Measured properties

- TbMn6Sn6 (P6/mmm, HfFe6Ge6-type hexagonal, for Mn, 4.5 K): ordered moment (experimental) 2.17 μB
- Mn2P (P-62m, the largest, on two thirds of the pyramidal Mn, by neutron diffraction, on a polycrystal, for Mn): ordered moment (experimental) 0.84 μB
- LaFeO3 (Pnma, orthorhombic perovskite, for Fe): ordered moment (experimental) 4.6 μB
- Ca2RuO4 (Pbca, by neutron diffraction, on a powder, for Ru): ordered moment (experimental) 1.3 μB
- Nb3CoS6 (P6322, powder, for Co, 10 K): ordered moment (experimental) 1.64 μB
- Ba2PrRuO6 (P21/c, powder, for Pr, 7 K): ordered moment (experimental) 2.2 μB
- Ba2FeMoO6 (Fm-3m, roughly, antiparallel to the iron moments, at 10 K, by neutron diffraction, on a powder, for Mo): ordered moment (experimental) 0.58 μB
- Pr2CuO4 (I4/mmm, for Cu, 20 K): ordered moment (experimental) 0.45 μB
- YMn6Sn6 (P6/mmm, roughly, at 2 K, by neutron diffraction, for Mn): ordered moment (experimental) 2.15 μB
- CoSO4 (Pnma, for Co, 4.2 K): ordered moment (experimental) 3.22 μB
- Ba2Cu3(ClO2)2 (I4/mmm, powder, for Cu, 5 K): ordered moment (experimental) 0.58 μB
- Fe2N (Pbcn, for Fe): ordered moment (experimental) 0.06 μB
- Li2Cu(WO4)2 (P-1, powder, for Cu, 1.5 K): ordered moment (experimental) 0.65 μB
- Yb(FeGe)6 (P6/mmm, powder, for Fe, 1.5 K): ordered moment (experimental) 1.72 μB
- CaMn2P2 (P-3m1, for Mn, 6 K): ordered moment (experimental) 4.2 μB
- CuCr2O4 (I41/amd, at 2 K, by neutron diffraction, on a powder, for Cu): ordered moment (experimental) 0.85 μB